LaOCuSe
Band gap: 2.8 eV

dysprosium niobate
Band gap: 4.93 eV

GdV₂BiO₈
Band gap: 2.6 eV

cysteine
Band gap: 4.68 eV

CeNiAsO
Band gap: 0 eV

cobalt titanium trioxide (CoTiO₃)
Band gap: 2.25 eV